formula, source, unit cell
GdTaO4 (P2/c), measured, b = 5.52 Å
Ba2ZnB2O6 (Pca21), measured, "a = 15.068 Å, b = 8.72 Å, c = 10.128 Å, 15.12 Å³ per atom"
"La2Zn5Pb (Cmcm, 200 K)", measured, "a = 4.555 Å, b = 16.837 Å, c = 9.172 Å, 21.98 Å³ per atom"
TaTe2 (C2/m), measured, b = 3.651 Å
"C8H7BrO2 (P-1, 173 K)", measured, "a = 7.11 Å, b = 7.747 Å, c = 7.835 Å"
"RuI3 (P63/mcm, powder)", measured, "a = 6.982 Å, c = 6.231 Å"
"TiO2 (I41/amd, film, 293 K)", measured, "a = 3.783 Å, c = 9.483 Å"
"Na0.8Fe0.8Sn0.2O2 (R-3m, powder, O3-type layered rhombohedral (alpha-NaFeO2 type), hexagonal setting)", measured, "a = 3.038 Å, c = 16.39 Å"
"SmBr3 (Cmcm, powder)", measured, "a = 4.045 Å, b = 12.68 Å, c = 9.116 Å"
"ScN (Fm-3m, film)", measured, a = 4.513 Å
YSmV2O8 (I41/amd), measured, "a = 7.193 Å, c = 6.34 Å"
"CaP2O6 (Cc, 273 K)", measured, 12.78 Å³ per atom
"C10H9NO3 (P-1, 293 K)", measured, 9.69 Å³ per atom
"Ce2P2AuO (C2/m, 293 K)", measured, 20.25 Å³ per atom
SrBiO3 (P21/c), measured, 15.38 Å³ per atom
Si3N4 (P31c), measured, "a = 7.765 Å, c = 5.628 Å, 10.49 Å³ per atom"
LaNiBN (P4/nmm), measured, "a = 3.73 Å, c = 7.64 Å, 13.29 Å³ per atom"
GdInAu (P-62m), measured, "a = 7.693 Å, c = 3.991 Å, 22.73 Å³ per atom"
"AsP2H14C5O2F3 (P-1, 120 K)", measured, 9.89 Å³ per atom
AlH3O3 (P21/c), measured, 7.39 Å³ per atom
"NdNiSn (Pnma, powder, 30 K)", measured, "a = 7.325 Å, b = 4.501 Å, c = 7.613 Å"
Ca2Co12P7 (P-6), measured, "a = 9.073 Å, c = 3.585 Å"
K2Ga2As3 (P21/c), measured, "a = 13.782 Å, b = 6.739 Å, c = 15.644 Å"
"CuH4C4N4 (P21/c, 203 K)", measured, 11.31 Å³ per atom
"CsBiF6 (R-3, powder)", measured, "a = 7.93 Å, c = 8.27 Å"
"ErAl2Pd5 (I4/mmm, polycrystal)", measured, "a = 4.087 Å, c = 14.715 Å"
"H11C6Cl3O2 (P21/c, 223 K)", measured, 10.45 Å³ per atom
"C16H10Cu3N7S3 (P1, 293 K)", measured, 12.88 Å³ per atom
Cr7Se8 (C2/m), measured, b = 7.374 Å
Nb0.556Ni0.444 (R-3m), measured, c = 27.1 Å
"PbTiO3 (P4mm, ceramic, tetragonal perovskite, 300 K)", measured, a = 3.9 Å
"SrCo2Ru4O11 (P63/mmc, powder, hexagonal R-type ferrite structure, 300 K)", measured, "a = 5.814 Å, c = 13.258 Å"